Zn₂NCl is known to have an energy gap of 3.21 eV. The energy gap in LiSi₂N₃ amounts to approximately 6.4 eV. It takes 2.08 eV to lift an electron across the energy gap of MnAs₃H₄S₆N. With an energy gap of 1.75 eV, Zr2.86N3.52O0.48 is a semiconductor.